CuGa0.95In0.05S2
Bandgap: 2.41 eV

Ga0.832In0.168As0.134Sb0.866
Bandgap: 0.56 eV

UCoGa
Bandgap: 0 eV

Cu0.11Li0.89GaO2
Bandgap: 3.0 eV

NbNi₂Ga
Bandgap: 0 eV

lithium gallium nitride
Bandgap: 4.15 eV